Experimental results

C5H11O2N (P-1, 120 K) | experimental | unit cell 7.55 Å³ per atom
Ba2MgWO6 (Fm-3m, 100 K) | experimental | unit cell a = 8.101 Å
DySF (P4/nmm) | experimental | unit cell a = 3.785 Å, c = 6.827 Å
Ba0.256Sr0.744TiO3 (Pm-3m) | experimental | unit cell a = 3.925 Å